| Crystal | Eg (eV) |
|---|---|
| Rh₂S₃ | 0.8 |
| Cu0.635Ga0.62Ge0.375S2 | 2.29 |